The band gap is 0.6 eV for rhodium diselenide (RhSe2), 0.7 eV for RhSe3, 3.7 eV for barium selenide, 1.43 eV for Cu2GeS1.8Se1.2, 1.7 eV for Ga2.25As0.75Se2.25, 0 eV for Cs2Mo12Se14, 1.9 eV for Sm4Se3O4, 0.65 eV for tetraindium triselenide, 0.28 eV for Pb0.91Ge0.09Se and 0 eV for lanthanum monoselenide.